RuSi0.5Ge0.5 has a 0.2 eV band gap. What is the band gap of LiSi2N3? It is 6.4 eV.